compound	unit cell (experimental)
C10H14B2CdCl4N2O4 (P-1, 173 K)	11.19 Å³ per atom
CuHgSeCl (Pbam)	a = 6.944 Å, b = 12.756 Å, c = 4.253 Å, 23.54 Å³ per atom
Ba1.98Eu0.02SiO3.904N0.064 (Pnma)	b = 5.806 Å
CdSnO3 (Pnma, powder)	a = 5.575 Å, b = 7.871 Å, c = 5.459 Å
Ti8O15 (P-1)	10.51 Å³ per atom
Ba3GaS4Br (Pnma, 153 K)	a = 12.31 Å, b = 9.493 Å, c = 8.491 Å, 27.56 Å³ per atom
K2TeI6 (P21/c)	a = 7.985 Å, b = 8.171 Å, c = 13.928 Å
Si2CN4 (Aea2, powder)	a = 5.44 Å, b = 13.58 Å, c = 4.81 Å
Fe2H22S3O23 (P-1)	9.18 Å³ per atom
CuIn0.4Ga0.6S1.2Se0.8 (I-42d)	a = 5.56 Å, c = 10.94 Å
FeSi2 (Cmce, polycrystal, 295 K)	a = 9.879 Å, b = 7.801 Å, c = 7.837 Å
C16H12CoN8 (P-1, 293 K)	11.13 Å³ per atom